Experimental results

## Gd3NiSi2 (Pnma)
Lab-measured results
unit cell: a = 11.38 Å

## PrHTe (P-6m2)
Lab-measured results
unit cell: c = 4.31 Å

## SrB2O4 (Pbcn, 293 K)
Lab-measured results
unit cell: a = 12.01 Å, b = 4.34 Å, c = 6.59 Å, 12.3 Å³ per atom

## Fe2CuS3 (Pnma)
Lab-measured results
unit cell: a = 6.23 Å, b = 11.12 Å, c = 6.46 Å, 18.7 Å³ per atom

## AgC6O4N2H14Cl (P21/m, 150 K)
Lab-measured results
unit cell: 9.1 Å³ per atom

## YFe0.282Ge2 (Cmcm)
Lab-measured results
unit cell: a = 4.1 Å, b = 15.84 Å, c = 3.98 Å

## Zr2AgPdF11 (C2/m)
Lab-measured results
unit cell: a = 9.35 Å, b = 6.99 Å, c = 7.8 Å

## K3HS2O8 (C2/c, 293 K)
Lab-measured results
unit cell: 14.2 Å³ per atom

## NiH6C2N2O4 (C2/c, 293 K)
Lab-measured results
unit cell: 10.2 Å³ per atom

## Pt3Zr (P63/mmc, Ni3Ti type (D0_24))
Lab-measured results
unit cell: a = 5.62 Å, c = 9.21 Å

## Zn0.8208Fe0.1792S (P63mc)
Lab-measured results
unit cell: c = 6.27 Å

## TaV2Sn (Pm-3n)
Lab-measured results
unit cell: a = 5.04 Å

## As4Se3 (Pnma)
Lab-measured results
unit cell: a = 9.46 Å, b = 7.97 Å, c = 10.47 Å

## RbDyO2 (R-3m)
Lab-measured results
unit cell: a = 3.48 Å, c = 19.4 Å, 17.0 Å³ per atom

## RbYTe2O6 (Pnma, 298 K)
Lab-measured results
unit cell: a = 13.73 Å, b = 6.04 Å, c = 8.63 Å, 17.9 Å³ per atom

## Ti4.896Si2.984Al0.12 (P63/mcm)
Lab-measured results
unit cell: a = 7.45 Å, c = 5.15 Å

## BeO (P63mc)
Lab-measured results
unit cell: a = 2.7 Å, c = 4.38 Å, 6.9 Å³ per atom

## FeSeBr7 (Pc)
Lab-measured results
unit cell: 34.0 Å³ per atom

## Li2Pt (P6/mmm)
Lab-measured results
unit cell: a = 4.19 Å, c = 2.66 Å, 13.5 Å³ per atom

## InSn2Br5 (I4/mcm)
Lab-measured results
unit cell: a = 8.29 Å, c = 14.44 Å

## Mn7C3 (Pnma, 298 K)
Lab-measured results
unit cell: a = 4.54 Å, b = 6.95 Å, c = 11.97 Å, 9.5 Å³ per atom

## Ce6Mg23Si (Fm-3m, 298 K)
Lab-measured results
unit cell: a = 14.59 Å, 25.9 Å³ per atom

## V0.1Nb1.9SC (P63/mmc, 293 K)
Lab-measured results
unit cell: a = 3.3 Å, c = 11.55 Å

## C9H7NaO7 (P-1, 296 K)
Lab-measured results
unit cell: 10.1 Å³ per atom

## EuInAg5 (Pnma, 296 K)
Lab-measured results
unit cell: a = 9.12 Å, b = 5.65 Å, c = 11.44 Å, 21.0 Å³ per atom

## NaH0.5F0.5 (Fm-3m, 300 K)
Lab-measured results
unit cell: a = 4.74 Å

## BaY2Te4 (Pnma)
Lab-measured results
unit cell: a = 13.65 Å, b = 4.44 Å, c = 16.14 Å, 35.0 Å³ per atom

## Mo2GaC (P63/mmc, powder)
Lab-measured results
unit cell: a = 3.01 Å, c = 13.18 Å

## NbMnP (Pnma, 293 K)
Lab-measured results
unit cell: a = 6.18 Å, b = 3.56 Å, c = 7.22 Å

## Zn2BH8C4N2O3 (P321)
Lab-measured results
unit cell: a = 8.65 Å, c = 15.08 Å, 8.2 Å³ per atom

## TiCu4 (Pnma)
Lab-measured results
unit cell: a = 4.53 Å, b = 4.34 Å, c = 12.92 Å

## PbSe0.94S0.06 (Fm-3m)
Lab-measured results
unit cell: a = 6.13 Å